Table 4. Band gap of some solids
Material	Eg (eV)
Cu₂BaSnSe₃S	1.55
Ag₅P(S₂Cl)₂	2.71
Rb₂AgPS₄	2.6
RuS1.92	1.29
La₄FeSb₂S₁₀	1.0
CaFeOS	1.43